The bandgap is 0.9 eV for BaBiSe₃ and 2.2 eV for Ag₂BaSiS₄.